With a band gap of 0.64 eV, Ba2Cr4GeSe10 is a semiconductor.

Ba1.8H2.6I has a band gap of 3.1 eV.

With a band gap of 2.63 eV, BaCrO4 is a semiconductor.

What is the band gap of BaY2NiO5? It is 2.3 eV.

With a band gap of around 1.8 eV, BaTaO2N is a semiconductor.

The band gap in Ba2La2Zn(WO6)2 amounts to about 3.75 eV.

It takes 1.95 eV to lift an electron across the band gap of Cu2BaSnS4.

For Ba2WO5, Eg = 3.9 eV.

Another example is Ba2GdInSe5, with a band gap of 2.24 eV.

Ba3In2Cu2Se2O5 exhibits a band gap of around 1.32 eV.